Task: give the experimental result for SrY2O4 (Pnma, powder).
Answer: unit cell b = 3.41 Å

Q: What unit cell has been measured for Li3Sb (Fm-3m)?
A: a = 6.58 Å.

Q: What unit cell has been measured for PrNiC2 (Amm2, powder, orthorhombic CeNiC2-type, Amm2 setting, 300 K)?
A: a = 3.82 Å, b = 4.54 Å, c = 6.14 Å.

Q: What unit cell has been measured for SBr (Aea2)?
A: a = 13.49 Å, b = 6.79 Å, c = 5.25 Å.

Task: give the experimental result for Pr2B5 (C2/c).
Answer: unit cell 13.6 Å³ per atom

Q: What unit cell has been measured for GaSe (P63/mmc)?
A: c = 15.95 Å.

Q: What unit cell has been measured for AgB6Cl6 (Pa-3)?
A: a = 12.38 Å, 18.3 Å³ per atom.

Task: give the experimental result for C15H8Cl4O (P1, 296 K).
Answer: unit cell 12.7 Å³ per atom